CuFe₂Ge₂ is a metal (E_g = 0 eV).

YFeO₃ possesses a band gap of 2.6 eV.

Another example is FeTe₂, with a band gap of 0.92 eV.

BaFe₂(PO₄)₂ has a 1.5 eV band gap.